{"formula": "HfSi2 (Cmcm)", "source": "measured", "plasma energy [eV]": 1.5}
{"formula": "Ti0.85Sc0.15N (Fm-3m, film)", "source": "measured", "plasma energy [eV]": 6.73}